Experimental results

When N2SeU2 (P-3m1, at 4 K, by neutron diffraction) is measured, the direction of the moments is along c.
When CuDySb2 (P4/nmm, at 1.5 K, by neutron diffraction, on a powder) is measured, the direction of the moments is in the basal plane.
When NdCo2Si2 (I4/mmm, of the Nd moments, at 4.2 K, by neutron diffraction, on a powder, for Nd) is measured, the direction of the moments is along c.
When FeGe (P6/mmm, in an antiferromagnetic double cone, below 60 K) is measured, the direction of the moments is mostly along c.